iron iodate (Fe(IO3)3)
Band gap: 2.1 eV

Ti0.95Zr0.05O2
Band gap: 2.81 eV

dibismuth trimolybdenum dodecaoxide (Bi2Mo3O12)
Band gap: 2.88 eV

silver(I) periodate (AgIO4)
Band gap: 1.69 eV